Consider Tl₃PS₄, which has a band gap of 2.2 eV. The accepted value for the band gap of Tl₂Sn(AsS₃)₂ is 1.68 eV.